CsAgTeS3 ($E_g$ = 2.4 eV) is a semiconductor. CuInS0.8Se1.2 is characterized by a bandgap of around 1.09 eV. It takes 1.6 eV to lift an electron across the bandgap of Cu3DyS3. BaHf0.365Zr0.635S3 ($E_g$ = 1.89 eV) is a semiconductor.